Laboratory data

## LiBC (P63/mmc, powder, hexagonal layered, ordered B-C layers, 300 K)
Experimental results
unit cell: a = 2.751 Å, c = 7.055 Å

## Sm1.8Bi0.2Ir2O7 (Fd-3m)
Experimental results
unit cell: a = 10.311 Å

## AlPO4 (C2221, powder, orthorhombic alpha-cristobalite type, C2221 setting)
Experimental results
unit cell: a = 7.103 Å, b = 7.096 Å, c = 7.011 Å

## GdNi3 (R-3m, polycrystal)
Experimental results
unit cell: a = 5.005 Å, c = 24.618 Å

## Li2Ca (Fd-3m)
Experimental results
unit cell: a = 8.856 Å, 28.94 Å³ per atom

## Na3B6IO10 (Pnma, 293 K)
Experimental results
unit cell: a = 12.816 Å, b = 9.906 Å, c = 7.676 Å, 12.18 Å³ per atom

## SrPbO3 (Pnma, powder)
Experimental results
unit cell: a = 5.951 Å

## FeGe(OH)6 (P42/n, tetragonal stottite, 300 K)
Experimental results
unit cell: a = 7.55 Å, c = 7.466 Å

## PdSe2O5 (C2/c, 193 K)
Experimental results
unit cell: 14.49 Å³ per atom

## CaUMo4O16 (P2/c)
Experimental results
unit cell: 14.25 Å³ per atom

## CH6NSnI3 (Pm-3m, film)
Experimental results
unit cell: a = 6.25 Å

## H2O (R-3)
Experimental results
unit cell: a = 12.918 Å, c = 6.221 Å, 8.32 Å³ per atom

## Ti4O7 (P-1)
Experimental results
unit cell: 10.56 Å³ per atom

## C3H4ON2 (P21/c, 293 K)
Experimental results
unit cell: 9.26 Å³ per atom

## CsK2Fe3P4ClO14 (P-1, 293 K)
Experimental results
unit cell: 14.91 Å³ per atom

## LiCaBO3 (Pbca)
Experimental results
unit cell: a = 6.062 Å, b = 13.227 Å, c = 6.168 Å, 10.30 Å³ per atom

## Ti4P3 (I-43d)
Experimental results
unit cell: a = 7.43 Å, 14.65 Å³ per atom

## PtSe2 (P-3m1, monolayer, 1T monolayer, 300 K)
Experimental results
unit cell: a = 3.76 Å

## SnS2 (P63mc, 4-layer polytype)
Experimental results
unit cell: c = 11.812 Å

## SrCr2As2 (I4/mmm)
Experimental results
unit cell: a = 3.918 Å, c = 13.05 Å

## Nd5Mo3O16 (Pn-3n)
Experimental results
unit cell: a = 10.99 Å, 13.83 Å³ per atom

## Sm2Zn17 (R-3m)
Experimental results
unit cell: a = 9.019 Å, c = 13.195 Å, 16.31 Å³ per atom

## Na (Im-3m)
Experimental results
unit cell: a = 4.282 Å, 39.26 Å³ per atom

## Sm2SO2 (P-3m1)
Experimental results
unit cell: a = 3.893 Å, c = 6.717 Å, 17.64 Å³ per atom